{"formula": "SnS1.62Se0.38 (P-3m1, optical absorption, 300 K)", "source": "experimental", "band gap [eV]": 1.8}
{"formula": "Si (Cmcm, powder, optical absorption edge)", "source": "experimental", "band gap [eV]": 1.3}
{"formula": "CaB6 (Pm-3m, cubic hexaboride, ARPES combined with RIXS and x-ray absorption)", "source": "experimental", "band gap [eV]": 1.1}
{"formula": "Ba0.99Eu0.01Li2Al2Si2N6 (P4/ncc, N K-edge X-ray emission and absorption onsets)", "source": "experimental", "band gap [eV]": 4.8}
{"formula": "In2CuAgSe4 (I-42d, optical absorption)", "source": "experimental", "band gap [eV]": 1.1}
{"formula": "CuGa0.5Cr0.5O2 (R-3m, rhombohedral delafossite, UV-Vis transmittance, 10 K)", "source": "experimental", "band gap [eV]": 2.9}
{"formula": "C (P63/mmc, film, 1 layer, electrical transport in field-effect transistors)", "source": "experimental", "band gap [eV]": 0.0}
{"formula": "Ni0.94Fe0.06O (R-3m, film, optical transmittance)", "source": "experimental", "band gap [eV]": 3.4}
{"formula": "PbTe (Fm-3m, rock salt, earlier experiment (Expt. column of Table 1), 4 K)", "source": "experimental", "band gap [eV]": 0.2}
{"formula": "Ag2ZrF2(SeO3)2 (Cmce, powder, diffuse reflectance, 295 K)", "source": "experimental", "band gap [eV]": 3.1}
{"formula": "SbSI (Pnma)", "source": "experimental", "band gap [eV]": 1.9}
{"formula": "Bi2MoO6 (Pca21, powder, orthorhombic, UV-vis diffuse reflectance)", "source": "experimental", "band gap [eV]": 2.7}
{"formula": "Al0.48In0.52As (F-43m, photoluminescence, 1.5 K)", "source": "experimental", "band gap [eV]": 1.5}
{"formula": "Zn0.92Sn0.08S (F-43m, film, optical spectra)", "source": "experimental", "band gap [eV]": 3.6}
{"formula": "Sr2ZnCu2(SeO)2 (I4/mmm)", "source": "experimental", "band gap [eV]": 2.2}
{"formula": "BaF2 (Fm-3m)", "source": "experimental", "band gap [eV]": 10.5}
{"formula": "Cu2ZnGeS1.48Se2.52 (I-4, external quantum efficiency edge)", "source": "experimental", "band gap [eV]": 1.5}
{"formula": "Ag2S (P21/c, diffuse reflectance spectroscopy)", "source": "experimental", "band gap [eV]": 1.0}
{"formula": "TiSe2 (P-3m1, 1T, undistorted normal state, ARPES, 300 K)", "source": "experimental", "band gap [eV]": 0.1}
{"formula": "Se (P3221, film, band-to-band photoluminescence peak, 0 K)", "source": "experimental", "band gap [eV]": 1.9}
{"formula": "AlGa3N4 (P63mc, 106 nm, spectroscopic ellipsometry, 300 K)", "source": "experimental", "band gap [eV]": 4.0}
{"formula": "Ag2PbGeS4 (Ama2, absorption onset)", "source": "experimental", "band gap [eV]": 1.8}
{"formula": "AgInSe2 (I-42d, powder, optical band gap)", "source": "experimental", "band gap [eV]": 1.2}
{"formula": "Sr2CrO4 (I4/mmm, film, in-plane optical conductivity)", "source": "experimental", "band gap [eV]": 0.3}
{"formula": "Cs2HgGe3S8 (P212121, powder, UV-vis-NIR diffuse reflectance)", "source": "experimental", "band gap [eV]": 3.3}
{"formula": "Li2TeS3 (P21/c, powder, diffuse reflectance)", "source": "experimental", "band gap [eV]": 1.9}
{"formula": "Bi2O3 (I23, powder, diffuse reflectance UV-vis absorption edge)", "source": "experimental", "band gap [eV]": 2.8}
{"formula": "MnZn(GeN2)2 (Pna21, diffuse reflectance)", "source": "experimental", "band gap [eV]": 2.6}
{"formula": "LiEuAsS3 (P21/c)", "source": "experimental", "band gap [eV]": 2.0}
{"formula": "LiMn2O4 (Fd-3m)", "source": "experimental", "band gap [eV]": 1.2}
{"formula": "In2O3 (Ia-3, film, bixbyite, XPS/UPS)", "source": "experimental", "band gap [eV]": 2.8}
{"formula": "LuVO4 (I41/amd, optical absorption)", "source": "experimental", "band gap [eV]": 3.8}